Tin(IV) oxide (E_g = 3.6 eV) is a wide-gap material. For SrCaTa₂(NO₂)₂, E_g = 2.35 eV. Niobium(II) oxide has no band gap: it is a metal. For ytterbium manganite, E_g = 1.35 eV.